The gap of URhGe is 0 eV, as it is metallic.

LaTmS3's gap is approximately 1.6 eV.

Eg(SrTmCuS3) = 2.57 eV.

For Tm, the gap is zero.